Band gap
- Lu0.5Sc0.5FeO3: 1.75 eV
- Sr3Sc2Cu2Se2O5: 2.9 eV
- ScRuSi: 0 eV
- Tl2Ge2Se5: 2.0 eV
- Zn0.83Cd0.17Se: 2.49 eV
- InMo6Se8: 0 eV